Another example is Sr0.95Ti0.995Cu0.005O3, with a band gap of about 3.3 eV. Cu3TiO4's band gap is around 2.15 eV. Take the band gap of Cu2GeSe3 to be around 0.78 eV. ScCu is a metal ($E_g$ = 0 eV). The band gap of UCu2Sn is 0 eV, as it is metallic. The band gap of CuYO2 (3.5 eV) is narrower than that of Cs3Cu2I5 (3.8 eV). The band gap in Cu6Ge6O18 amounts to around 3.47 eV. CuGaSnSe4's band gap is 1.42 eV. Consider CuGaS2, which has a band gap of 2.43 eV.